CePtSi3 is metallic, so its band gap is 0 eV.

LaPt2Ge2 has no band gap: it is a metal.

It takes approximately 0.1 eV to lift an electron across the band gap of PtSb2.

What is the band gap of BaSbPt? It has none, as it is a metal.

What is the band gap of Pb4Pt? It has none, as it is a metal.

Bi2Pt is a metal (Eg = 0 eV).